Cs2NaYI6
Bandgap: 3.65 eV

CsF
Bandgap: 9.9 eV

Cs4PbBr6
Bandgap: 3.9 eV

Cs2SnI3.18Br2.82
Bandgap: 1.52 eV

Cs2SnS14
Bandgap: 2.44 eV

Cs5Cu3Cl6I2
Bandgap: 3.74 eV